cadmium gallium selenide
Band gap: 2.43 eV

Cd0.9482Zn0.0518Te
Band gap: 1.54 eV